Laboratory data

Tb2TiAl3 (R-3m, powder, 295 K) by measurement -> unit cell a = 5.68 Å
AlHg2SbCl4 (Pbcn, 293 K) by measurement -> unit cell a = 11.98 Å, b = 8.78 Å, c = 17.52 Å, 28.8 Å³ per atom
TiCo2Si (Fm-3m, polycrystal, 295 K) by measurement -> unit cell a = 5.75 Å
Ta2NiS5 (Cmcm, orthorhombic) by measurement -> unit cell a = 3.42 Å, b = 12.15 Å, c = 15.1 Å